| Material | E_g (eV) |
|---|---|
| PbTe0.65Se0.35 | 0.3 |
| Cu2CeSe3 | 0.22 |
| GaSe0.32Te0.68 | 1.77 |
| CuGaSnSe4 | 1.42 |
| Ag2BaSnSe4 | 1.42 |
| RhSeCl | 1.4 |
| Bi2Se3 | 0.27 |
| Pb2VO2(SeO3)2Cl | 2.41 |
| Cs6Sn2Se4(PSe5)2 | 2.09 |
| PrLuSe3 | 1.56 |